Measured properties

| compound | value [10^-6 eV/bar], lab-measured |
|---|---|
| TePb (Fm-3m, 4 K): Hydrostatic pressure coefficient dEg/dP of the PbTe band gap at 4 K (negative: the gap narrows under compression; uncertainty 0.8) | -7.4 |